$E_g$(Cu₂CdGeS₄) = 2.05 eV. CeCrGe₃ is metallic, so its forbidden gap is 0 eV. BaGe₃ is metallic, so its forbidden gap is 0 eV. GeIrZr is a metal ($E_g$ = 0 eV). Na₂SrGeS₄ is a wide-gap material with a forbidden gap of approximately 3.8 eV. The forbidden gap of GeTa₃ is 0 eV, as it is metallic. The conduction band of Cs₄GeP₄Se₁₂ lies 2.0 eV above its valence band. Hf₅Ge₃ has a forbidden gap of 0 eV. It is a metal. LaPd₂Ge₂ is a metallic conductor, and has no forbidden gap. For Cs₂SnGeBr₆, the forbidden gap is approximately 1.9 eV.